Values from experiment

## CdGeAs2 (I-42d, polycrystal, 295 K): Raman frequency of the third-highest E mode in unsubstituted CdGeAs2 (Zn fraction x = 0 on the Cd site); the same study finds it higher, at 233 cm-1, in ZnGeAs2 (x = 1)
Experimental results
value: 200 cm-1

## S (R-3, polycrystal, 295 K): Raman frequency of the A1g symmetric S-S stretching mode of rhombohedral S6 compressed to 20.0 GPa at room temperature (470 cm-1 at ambient pressure in earlier work; the mode hardens up to 13 GPa and softens above)
Experimental results
value: 474.9 cm-1

## InCuS2 (I-42d): Approximate wavenumber of the A1 sulfur Raman mode of CuInS2 in the CuAu-ordered structure (P-4m2), about 5% higher than the 292 cm-1 of the same mode in chalcopyrite (I-42d)
Experimental results
value: 305 cm-1

## CdSe (F-43m, 300 K): LO phonon frequency of zincblende Cd1-xZnxSe at x = 0.89 (252.2 cm-1 in pure ZnSe; it rises with Zn content)
Experimental results
value: 247.9 cm-1

## ZrS3 (P21/m): Wavenumber of the higher of two extra S-S stretching Raman components that appear above the 525 cm-1 mode of ZrS3 when 15-19% of the Zr is replaced by Ti (three-mode behaviour)
Experimental results
value: 555 cm-1

## WSe2 (P63/mmc, film, 1 layer, 5 K): Raman frequency of the upper of the two peaks into which the out-of-plane A1' mode of monolayer WSe2 (250 cm-1 without Te) splits when 4% of the Se is replaced by Te, at 5 K
Experimental results
value: 253 cm-1

## CdGeAs2 (I-42d, polycrystal, 295 K): Raman frequency of the third-highest E mode with all Cd replaced by Zn (x = 1, ZnGeAs2), up from 200 cm-1 in CdGeAs2 (x = 0)
Experimental results
value: 233 cm-1

## NiS2 (Pa-3, 312 K): Frequency of the Ag stretching mode of the mixed S-Se dimers that Se creates, in NiS1.77Se0.23 at 312 K; the S-S dimers' Ag stretch in the same crystal is higher, at 471.74 cm-1
Experimental results
value: 395.87 cm-1

## Sn (I41/amd, 300 K): Frequency of the Eg Raman mode (in-plane optical phonon) of β-Sn compressed to 10.86 GPa at 300 K, up from 125.1 cm-1 at 0 GPa
Experimental results
value: 171 cm-1

## ScN (Fm-3m, film): Position of the disorder-activated one-phonon acoustic Raman peak of rocksalt Sc0.12Ti0.88N (88% of Sc replaced by Ti); it rises with Ti content, from about 200 cm-1 at 19% Ti
Experimental results
value: 310 cm-1

## AsS (P21/c): Rise in frequency of realgar's Raman-active lattice (intermolecular) modes from ambient pressure to 4.5 GPa of hydrostatic pressure (not shear); the As-S stretching modes barely shift
Experimental results
value: 24 cm-1

## GaN (P63mc, film, wurtzite, 300 K): phonon deformation potential c of E1(LO), per unit strain (table prints 678)
Experimental results
value: 682 cm-1

## ZrO2 (P42/nmc, nanostructure): Approximate frequency of the second-lowest Raman mode (T2) of the tetragonal phase with all Zr replaced by Hf, the x = 1 end of HfxZr1-xO2, in nanocrystals (an absolute frequency, not a shift)
Experimental results
value: 276 cm-1

## Cs2TeCl6 (Fm-3m): Raman frequency of the T2g bending mode of the Te-halogen octahedron with all Cl replaced by Br (Cs2TeBr6), down from 140 cm-1 in pure Cs2TeCl6
Experimental results
value: 92 cm-1

## ZnS (F-43m): Approximate frequency of the extra mode between the ZnS-like TO and LO modes with 83% of the S in ZnS replaced by Se, down from 325 cm-1 at 2% Se
Experimental results
value: 300 cm-1

## MoSe2 (R3m, 3-layer polytype, nanostructure, 2 layers): Approximate frequency of the layer-breathing (A1) mode in a two-layer 3R-stacked MoSe2 sheet (a monolayer has no such mode)
Experimental results
value: 29 cm-1

## Al2O3 (R-3c, film): Frequency of the upper infrared-active A2u transverse optical phonon (polarized along c) with all Al replaced by Ga, in corundum Ga2O3 (down from 582.41 cm-1 in pure sapphire)
Experimental results
value: 547.1 cm-1

## GaN (P63mc, nanostructure): Frequency of the Mg-N stretching local vibrational mode in Mg-doped GaN; it is absent in undoped GaN and grows stronger with Mg content
Experimental results
value: 657 cm-1

## ZrN (Fm-3m): Frequency of the optical-band Raman peak (phonon density-of-states maximum) under a pressure of 9.4 GPa, up from 506 cm-1 at 0.2 GPa
Experimental results
value: 521 cm-1

## YVO4 (I41/amd): Approximate wavenumber of the O-H stretching mode (0 to 1 transition) of hydrogen impurity in YVO4, bound to oxygen as hydroxyl (not H replacing O); the O-H dipoles lie in the plane perpendicular to the c axis
Experimental results
value: 3307 cm-1

## NiO (R-3m, film, 15 K): Frequency at about 15 K of the lower TO phonon of NiO (polarised along the antiferromagnetic [111] axis) under 0.36% biaxial compressive strain in the cubic (001) plane; a relaxed film gives 392.8 cm-1
Experimental results
value: 406 cm-1

## HfN (Fm-3m): Upper acoustic-band Raman peak (longitudinal Hf vibrations near the zone boundary) under 10 GPa of compression without a pressure medium; up from 169 cm-1 at zero pressure
Experimental results
value: 171 cm-1

## S (R-3, 295 K): Raman frequency of the A1g libration of rhombohedral S6 compressed to 7.9 GPa at room temperature (120 cm-1 at ambient pressure)
Experimental results
value: 171.4 cm-1

## BaO2 (I4/mmm, powder, 295 K): Raman frequency of the in-phase peroxide-like O-O stretch at room temperature, with 22.4% of Ba replaced by K (842.6 cm-1 in undoped BaO2 in the same work)
Experimental results
value: 847.58 cm-1